Band gap
- MnF₂: 9.0 eV
- Mn: 0 eV
- Mn₂CoGa: 0 eV
- BiMnO₃: 0.9 eV